Measured properties

composition & method & ordered moment [μB] \\
\hline
Ce0.75La0.25B6 (Pm-3m, for Ce, 0.074 K) & experiment & 0.42 \\
Cr0.888Fe0.112 (Im-3m, for Cr, 4.2 K) & experiment & 0.41 \\
CeRu2Al10 (Cmcm, orthorhombic YbFe2Al10-type, for Ce) & experiment & 0.34 \\
Pr2CBr (P63/mmc, powder, for Pr, 2 K) & experiment & 1.5 \\